Table 1. Band-gap energy of some solids
Material	Eg (eV)
rubidium fluoride (RbF)	10.3
Rb₂Ba(MoO₄)₂	4.4